Li2In2GeS6 has a 3.45 eV gap.

Another example is Cu0.68Ga0.64Ge0.35S2, with a gap of approximately 2.3 eV.